Ir3Si5 is a semiconductor. Its band gap is 1.2 eV.

For Pr3IrO7, Eg = 0.5 eV.